For CsSc(SeO₃)₂, Eg = 5.2 eV.

CsHgGdSe₃'s bandgap is about 2.54 eV.